Experimental results

| composition | bulk modulus [GPa], experimental |
|---|---|
| C18H12 (P-1, powder) | 9 |
| MgO (Fm-3m) | 163 |
| AlHO2 (Pmn21) | 163 |
| Mg0.4Fe0.6O (Fm-3m, NaCl-type cubic, 300 K) | 149 |
| GaSb (F-43m, 298 K) | 56 |
| KCl (Fm-3m, 4.2 K) | 20 |
| MgCr2O4 (Fd-3m, with its pressure derivative fixed at 4, by X-ray diffraction, on a single crystal) | 190 |
| Mg2TiO4 (Fd-3m) | 175 |